LaNi9Si4 has no forbidden gap: it is a metal.

The forbidden gap of nickel(II) chromite (NiCr2O4) is 1.8 eV.

What is the forbidden gap of LaNi2? It has none, as it is a metal.

Magnesium nickel hydride (Mg2NiH4)'s forbidden gap is 1.68 eV.

How wide is the forbidden gap in La2NiO4? It's about 4.0 eV.

NiHf2 is metallic, so its forbidden gap is 0 eV.

CeNi2 is a metal, with no forbidden gap.

U3Ni3Sb4 has a forbidden gap of around 0.27 eV.

Nickel(II) oxide has a 3.85 eV forbidden gap.

Sn0.97Ni0.03O2 is a wide-gap material. Its forbidden gap is around 3.76 eV.